Laboratory data

YbMnSb2 (P4/nmm): Neel temperature, below which the Mn spins order as a C-type antiferromagnet (nearest neighbours antiparallel in the ab plane, parallel stacking along c, moments along c) by measurement -> value 345 K
FeSe (Cmme): Neel temperature of the pressure-induced stripe antiferromagnetic order at 2.05 GPa, taken as the midpoint of the magnetic volume fraction on warming by measurement -> value 33.6 K
SrFeO3 (Pm-3m): Transition temperature TN3 of SrFeO3 between the quadruple-Q helimagnetic order (above) and the anisotropic double-Q helimagnetic ground state (below) by measurement -> value 75 K
CeRuPO (P4/nmm): Neel temperature (pressure-induced antiferromagnetic order) under 2.00 GPa of hydrostatic pressure in zero field; at ambient pressure the crystal is ferromagnetic below 14.5 K by measurement -> value 6.6 K
AlFeCo2 (Fm-3m, polycrystal): Ferromagnetic Curie temperature of Co1.25FeTi0.75Al, that is Co2FeAl with 37.5% of its Co replaced by Ti (lowered from above 1200 K in the undoped alloy of the same study) by measurement -> value 351 K
LaCoO3 (R-3c, polycrystal): Ferromagnetic transition temperature with 70% of the Co replaced by Ni (no transition was seen at 0%, 90% or 100% Ni) by measurement -> value 25 K
Fe3GeTe2 (P63/mmc, powder): Ferromagnetic Curie temperature of Fe2.87GeTe2, with 0.13 vacancies per formula unit on the 11-fold Fe(2) site by measurement -> value 203 K
Nb3Rh (Pm-3n): Superconducting transition temperature of A15 Nb3Rh with 5% of the Rh atoms replaced by Pd (2.64 K without Pd in the same series) by measurement -> value 2.49 K
Sr(FeAs)2 (I4/mmm): Temperature of the tetragonal (I4/mmm) to orthorhombic structural transition on cooling SrFe2As2 that holds about 0.3 at.% Sn (about 0.015 Sn per formula, site not determined); the source quotes 205 K for Sn-free polycrystals by measurement -> value 198 K
Zr(MnGe)6 (P6/mmm, powder): Néel temperature (antiferromagnetic order) of ZrMn6Ge5.2Ga0.8, with Ga in place of 0.8 of the 6 Ge atoms (640 K without Ga) by measurement -> value 570 K
NiP2 (Pa-3, powder): Temperature above which pyrite-type NiP2 transforms irreversibly into the monoclinic C2/c polymorph on heating at ambient pressure (onset of a one-way change to the more stable monoclinic form, not an equilibrium transition temperature) by measurement -> value 876 K
Ta2VO6 (P42/mnm, powder): Néel temperature, 21(1) K, of VTa2O6 with V and Ta ordered in the trirutile pattern: long-range antiferromagnetic order with propagation vector (1/2 0 1/2). It is a magnetic ordering temperature, not a cation order-disorder one, and no value for another V/Ta arrangement is given by measurement -> value 21 K
CrSiTe3 (R-3): Ferromagnetic Curie temperature of CrSiTe3 with 40% of the Si replaced by Ge, from magnetisation in 0.1 T along c; up from 33 K undoped by measurement -> value 43 K
LiTaGeO5 (C2/c, powder): Structural ordering temperature (ordered P21/c below, disordered C2/c above) of LiTaGeO5 with no Ge replaced by Si (x = 0); it rises to 439 K when all Ge is replaced by Si by measurement -> value 231 K
LaCoO3 (R-3c, powder): Approximate temperature below which the rhombohedral R-3c structure turns orthorhombic (Pnma), with half the Co replaced by Fe; the two phases coexist around it by measurement -> value 200 K
SrFeO3 (Pm-3m, polycrystal): Ferromagnetic Curie temperature (approximate) with half of the Fe in SrFeO3 replaced by Co; the undoped host is antiferromagnetic by measurement -> value 330 K
Mn5Si3 (P63/mcm, polycrystal): Temperature of the lower transition, between two antiferromagnetic phases, in undoped Mn5Si3, the reference for the Fe-substituted series by measurement -> value 62 K
TiCoO3 (R-3, polycrystal): Antiferromagnetic ordering (Néel) temperature of CoTiO3 with 50% of the Co replaced by Ni (38 K with no Ni) by measurement -> value 26 K
MnCoSi (Pnma): Tricritical temperature of the field-driven antiferromagnetic-to-ferromagnetic (metamagnetic) transition in MnCoSi with 8% of the Si replaced by Ge; the transition is first order below this temperature and continuous above it by measurement -> value 262 K
Ni (Fm-3m): Curie temperature of fcc Ni: ferromagnetic order (parallel spins) below it, paramagnetic above by measurement -> value 627 K
Ti (P63/mmc): Temperature at which hcp (alpha) Ti transforms to bcc (beta) Ti at atmospheric pressure, on rapid heating at about 2600 K/s (uncertainty 7 K) by measurement -> value 1166 K
TePb (Fm-3m): Approximate ferroelectric ordering temperature (cubic to rhombohedral on cooling) of PbTe with 25% of the Pb replaced at random by Ge; pure PbTe stays cubic by measurement -> value 350 K
Te2Pd (P-3m1): Superconducting ordering temperature (resistive onset) of PdTe2 with 9% of the Pd replaced by Pt; the stepped transition ends at 1.12 K, and the onset is lower than the 1.87 K and 1.56 K of two Pt-free crystals by measurement -> value 1.44 K
TiAu (Pmma, polycrystal): Antiferromagnetic Néel temperature under 5.0 GPa of quasi-hydrostatic pressure (30.7 K at 2.2 GPa in the same sample) by measurement -> value 32.2 K